Some typical values of the bandgap are 4.28 eV for Ba2InO3F, 0 eV for LuIn3, 0 eV for InMg3 and 0.64 eV for hexaindium heptasulfide (In6S7).